UCoGa
Gap: 0 eV

Ir2Ga9
Gap: 0 eV

AgGaSiSe4
Gap: 2.63 eV

Y3GaO6
Gap: 5.49 eV

Sr2GaNbO6
Gap: 3.8 eV

In3GaAs4
Gap: 0.57 eV

Ga0.5In0.5As
Gap: 0.72 eV

Ga4SnSe7
Gap: 2.55 eV

thallium gallium disulfide
Gap: 2.45 eV

AgGa0.5In0.5Se2
Gap: 1.4 eV